Reported measurements

- Ce0.42La0.58CrGe3 (P63/mmc, hexagonal perovskite, 295 K): unit cell (measured) a = 6.168 Å, c = 5.737 Å
- Cs2NaErCl6 (Fm-3m, powder): unit cell (measured) a = 10.704 Å